Values from experiment

## InP (F-43m, 300 K): Al fraction x at which the band gap of In1-xAlxP changes from direct (below) to indirect (above), at about 300 K
Measured results
value: 0.44 Al fraction x